compound & method & unit cell \\
\hline
GdFeAsO (P4/nmm, powder, tetragonal ZrCuSiAs type, 300 K) & experiment & a = 3.92 Å, c = 8.46 Å \\